With a band gap of 1.82 eV, TiSnO3 is a semiconductor.

Titanium ditelluride is a metallic conductor, and has no band gap.

Another example is zirconium titanate, with a band gap of approximately 3.65 eV.

The band gap in samarium dititanate (Sm2Ti2O7) amounts to 3.5 eV.